Another example is Cd12Ge17B8O58, with a band gap of 4.27 eV. The valence and conduction bands of Sr2Nb2O7 are separated by 3.9 eV. It takes 3.87 eV to lift an electron across the band gap of LiNb0.94Ta0.06O3. The band gap in YPO4 amounts to approximately 8.1 eV. Eu4O4Se3 is a semiconductor. Its band gap is 1.26 eV. How wide is the band gap in MgWO4? It's 4.06 eV.